CuSeO3
Energy gap: 3.9 eV

IrSe2
Energy gap: 1.0 eV

AgCrSe2
Energy gap: 0.5 eV

Cu3YSe3
Energy gap: 0.88 eV

LuMo6Se8
Energy gap: 0 eV

CsNi2Se2
Energy gap: 0 eV

KSmGeSe4
Energy gap: 2.2 eV

Tl0.9In0.9Sn0.1Se2
Energy gap: 1.66 eV

SnSe
Energy gap: 0.9 eV

Ga0.8In1.2Se3
Energy gap: 2.19 eV